Table 6. Gap of some solids
Material	E_g (eV)
UAlRh	0
Al2Mg3	0